Table 9. Band gap of some solids
Material	$E_g$ (eV)
ThSeO	1.65
LaFS0.81Se0.19	2.53
Ga0.995B0.005Se	1.96
Cu2.09Zn1.06Ge0.95Se4	1.31
Rb4GeP4Se12	2.0
Pb3Se2Br2	1.48